{"formula": "Li4Ti5O12 (Fd-3m, powder, spinel Li[Li1/3Ti5/3]O4)", "source": "experimental", "unit cell": "a = 8.36 Å"}
{"formula": "TbH9C4N2O8 (Pca21, 290 K)", "source": "experimental", "unit cell": "a = 18.36 Å, b = 6.61 Å, c = 7.62 Å, 9.6 Å³ per atom"}
{"formula": "YCuSi (P63/mmc)", "source": "experimental", "unit cell": "a = 4.15 Å, c = 7.45 Å, 18.5 Å³ per atom"}
{"formula": "Li2HfTeO6 (R-3)", "source": "experimental", "unit cell": "a = 5.15 Å, c = 13.75 Å"}
{"formula": "CaMn(GeO3)2 (C2/c, powder, 1.4 K)", "source": "experimental", "unit cell": "a = 10.27 Å, b = 9.15 Å, c = 5.46 Å"}
{"formula": "SmVO4 (I41/a, powder)", "source": "experimental", "unit cell": "a = 5.11 Å"}
{"formula": "Mg0.94Fe0.06Al0.01Si0.99O3 (Pnma, orthorhombic perovskite (Pbnm), Pbnm setting, 300 K)", "source": "experimental", "unit cell": "a = 4.79 Å, b = 4.93 Å, c = 6.9 Å"}
{"formula": "ErSb2O4Cl (P4212)", "source": "experimental", "unit cell": "a = 7.71 Å"}
{"formula": "TiH10C4Cl4O2 (I-42d, 150 K)", "source": "experimental", "unit cell": "a = 9.56 Å, c = 23.35 Å, 12.7 Å³ per atom"}
{"formula": "KH7C4O6 (Cc, 291 K)", "source": "experimental", "unit cell": "10.0 Å³ per atom"}
{"formula": "Ba2CaCr2CuF14 (C2/c)", "source": "experimental", "unit cell": "13.4 Å³ per atom"}
{"formula": "La5Sn3Br (P63/mcm)", "source": "experimental", "unit cell": "a = 9.64 Å, c = 6.93 Å"}
{"formula": "Mg3Cr2Si3O12 (Ia-3d)", "source": "experimental", "unit cell": "a = 11.64 Å, 9.9 Å³ per atom"}
{"formula": "BaSb2S4 (P21/c)", "source": "experimental", "unit cell": "26.6 Å³ per atom"}
{"formula": "Ta4Se9I8 (Pna21, 293 K)", "source": "experimental", "unit cell": "a = 14.33 Å, b = 14.84 Å, c = 13.06 Å, 33.1 Å³ per atom"}
{"formula": "CuH16C4SN4O4 (Cmce, 110 K)", "source": "experimental", "unit cell": "a = 14.5 Å, b = 9.64 Å, c = 13.88 Å, 8.1 Å³ per atom"}
{"formula": "CoRe2O6 (P42/mnm, 295 K)", "source": "experimental", "unit cell": "a = 4.74 Å, c = 2.85 Å"}
{"formula": "TaC (Fm-3m)", "source": "experimental", "unit cell": "a = 4.45 Å"}
{"formula": "EuAl4Si2Ir (P4/mmm, 295 K)", "source": "experimental", "unit cell": "a = 4.19 Å, c = 8.27 Å"}
{"formula": "H3C2O2 (P21/c, 200 K)", "source": "experimental", "unit cell": "9.8 Å³ per atom"}
{"formula": "C6H7I3N (P-1, 296 K)", "source": "experimental", "unit cell": "16.0 Å³ per atom"}
{"formula": "KNdS2O8 (P21/c)", "source": "experimental", "unit cell": "13.6 Å³ per atom"}
{"formula": "Mg7Si2H6O14 (P63)", "source": "experimental", "unit cell": "a = 7.86 Å, c = 9.56 Å, 8.8 Å³ per atom"}
{"formula": "H4C3NO (Pna21)", "source": "experimental", "unit cell": "a = 8.01 Å, b = 12.71 Å, c = 6.69 Å, 9.5 Å³ per atom"}